| Compound | Energy gap (eV) |
|---|---|
| KAg2PS4 | 2.92 |
| NaK3Sn3Se8 | 2.2 |